As measured, Li2O (Fm-3m, 298.15 K) is found to have a standard entropy of 37.59 J/(mol K).
PtTe2 (P-3m1, 298.15 K) was studied experimentally, and its standard entropy equals 122 J/(mol K).
As measured, Np (Pnma, 298.15 K) is found to have a standard entropy of 50.3 J/(mol K).
As measured, AlBr3 (P21/c, 298.15 K) is found to have a standard entropy of 180.2 J/(mol K).
Li2SO4 (P21/c, 298.15 K) was studied experimentally, and its standard entropy equals 115.1 J/(mol K).
Ni2Te3O8 (C2/c, powder, 298.15 K) was studied experimentally, and its standard entropy equals 293.3 J/(mol K).
AgI (P63mc, 298.15 K) was studied experimentally, and its standard entropy equals 115.5 J/(mol K).
RbI3 (Pnma, 298.15 K) was studied experimentally, and its standard entropy equals 225.5 J/(mol K).
As measured, Lu2Sn2O7 (Fd-3m, powder, 298.15 K) is found to have a standard entropy of 229.8 J/(mol K).
Ag8SiTe6 (F-43m, 298 K) was studied experimentally, and its standard entropy equals 676 J/(mol K).
As measured, CdCO3 (R-3c, 298.15 K) is found to have a standard entropy of 103.9 J/(mol K).
InAs (F-43m, 298.15 K) was studied experimentally, and its standard entropy equals 75.5 J/(mol K).